The band gap is 1.95 eV in RbCuTeS3, against 1.41 eV in Sn3Se5S.